The bandgap of titanium (Ti) is 0 eV, as it is metallic.

Fe10Ti10O35 possesses a bandgap of around 2.5 eV.

Ti3Au has a bandgap of 0 eV. It is a metal.

Ti2AlN has a bandgap of 0 eV. It is a metal.

The bandgap of Sr3Ti2O7 is 3.2 eV.

Ti5Ge3 has no bandgap: it is a metal.

Ca3Ti2O7 is a wide-gap material. Its bandgap is around 3.94 eV.

It takes 1.07 eV to lift an electron across the bandgap of titanium trisulphide.

For zirconium titanate (ZrTiO4), the bandgap is approximately 3.65 eV.

For Ti2Nb, the bandgap is zero.